Values from experiment

Measurements on SbF3 (Ama2, against InSb, by Mössbauer spectroscopy, for Sb) yield an isomer shift of -6 mm/s. Measurements on FeSb2 (Pnnm, relative to α-iron at room temperature, at 295 K, by Mössbauer spectroscopy, on single crystals, for Fe) yield an isomer shift of 0.45 mm/s.